Bandgap
- CeInPt4: 0 eV
- Ce3Pt3Sb4: 0.08 eV
- Ce6Si4S17: 2.56 eV
- Ce2IrIn8: 0 eV